{"formula": "Y3Pd20P6 (Fm-3m, polycrystal)", "source": "measured", "unit cell": "a = 12.125 Å"}
{"formula": "Al2O3 (R-3c)", "source": "measured", "unit cell": "a = 4.754 Å, c = 12.982 Å, 8.47 Å³ per atom"}
{"formula": "C8H14O12Zn (P-1, 298 K)", "source": "measured", "unit cell": "9.15 Å³ per atom"}
{"formula": "C6H5FN2O2 (P21/c, 120 K)", "source": "measured", "unit cell": "a = 5.657 Å, b = 15.482 Å, c = 7.165 Å"}
{"formula": "Ca2RuO4 (Pbca, S-Pbca orthorhombic layered perovskite)", "source": "measured", "unit cell": "b = 5.59 Å, c = 11.77 Å"}
{"formula": "Li3Zr4F19 (P-1, 294 K)", "source": "measured", "unit cell": "13.19 Å³ per atom"}
{"formula": "Gd3S4 (I-43d, polycrystal, 295 K)", "source": "measured", "unit cell": "a = 8.37 Å"}
{"formula": "AgMnO4 (P21/c)", "source": "measured", "unit cell": "a = 5.623 Å"}
{"formula": "CsTbCdSe3 (Cmcm, 153 K)", "source": "measured", "unit cell": "a = 4.261 Å, b = 15.832 Å, c = 11.11 Å, 31.23 Å³ per atom"}
{"formula": "B5PbO7F3 (Cmc21, 296 K)", "source": "measured", "unit cell": "a = 10.025 Å, b = 8.764 Å, c = 8.073 Å, 11.08 Å³ per atom"}
{"formula": "HfCoP (Pnma)", "source": "measured", "unit cell": "a = 6.295 Å, b = 3.668 Å, c = 7.175 Å"}
{"formula": "C16H28N2O2Zn (C2, 110 K)", "source": "measured", "unit cell": "a = 21.57 Å, b = 5.671 Å, c = 17.928 Å"}
{"formula": "TaFe1.8V0.2 (P63/mmc)", "source": "measured", "unit cell": "a = 4.85 Å, c = 7.906 Å"}
{"formula": "Ca2MnReO6 (P21/c, powder)", "source": "measured", "unit cell": "a = 5.444 Å, b = 5.64 Å"}
{"formula": "Ca3ReO5Cl2 (Pnma)", "source": "measured", "unit cell": "a = 11.9 Å, b = 5.566 Å, c = 11.121 Å"}
{"formula": "Nd2Te4O11 (C2/c)", "source": "measured", "unit cell": "15.18 Å³ per atom"}